| Crystal | Eg (eV) |
|---|---|
| CrFeO3 | 1.67 |
| TmCrO3 | 3.29 |
| CrSb2 | 0.16 |
| SrCrO4 | 2.44 |
| Cr5B3 | 0 |
| CrBe12 | 0 |